Another example is Tl2TeI6, with a gap of 1.47 eV. Another example is SnSe0.7Te0.3, with a gap of about 0.64 eV.